Experimental results

When MnV2TeO7 (P-1, 295 K) is measured, the unit cell is 13.02 Å³ per atom.
Researchers measured PH8C5SNO3 (P21/c, 200 K) and found that its unit cell is 10.40 Å³ per atom.